The accepted value for the band gap of Ba₂FeSbS₅ is 0.95 eV. La0.92Bi1.08S3 has a band gap of 0.98 eV. ScS is a metal, with no band gap. The accepted value for the band gap of FePS is about 0.25 eV. As₂S₃ has a wider band gap (2.5 eV) than SnS1.2Se0.8 (1.71 eV).